Sr₂MoO₄ is a metal ($E_g$ = 0 eV).

Lithium peroxide has a bandgap of around 3.0 eV.

It takes about 4.0 eV to lift an electron across the bandgap of strontium pyroantimonate.

Lanthanum monoxide is metallic, so its bandgap is 0 eV.

Gadolinium aluminium garnet has a 5.87 eV bandgap.

What is the bandgap of ScV0.6P0.4O4? It is 3.2 eV.

Take the bandgap of Ca₅(PO₄)₂(SiO₄) to be 5.16 eV.

Sr0.95Ti0.95Cu0.05O3 has a 3.27 eV bandgap.

It takes around 3.47 eV to lift an electron across the bandgap of Cu₆Ge₆O₁₈.

What is the bandgap of AgAl0.2Ga0.8O2? It is 2.31 eV.